What is the band gap of LaRu2As2? It has none, as it is a metal. LaVO3 has a 1.1 eV band gap. LaVSb3 is a metal, with no band gap. Take the band gap of La3Ge2S8I to be around 3.1 eV. The band gap of AlLa3 is 0 eV, as it is metallic. What is the band gap of LaRhIn5? It has none, as it is a metal.